Ag2Nb4O11 exhibits a bandgap of about 3.1 eV.

Ag8GeS6 ($E_g$ = 1.39 eV) is a semiconductor.